YbPd2Sn has a band gap of 0 eV. It is a metal. BiPd2 is a metal, with no band gap. ScPdSb is characterized by a band gap of 0.23 eV. Pd3Te is a metal, with no band gap. CuPd is a metal, with no band gap. FePd3 is a metal, with no band gap. PdRhO2 has a band gap of 0 eV. It is a metal. For Pd5Te, the band gap is zero. YbPd2Si2 has no band gap: it is a metal. $E_g$(PdPS) = 1.4 eV.